Laboratory data

Experiments find that CaTiO3 (Pnma, polycrystal, 295 K) has a unit cell of a = 5.446 Å.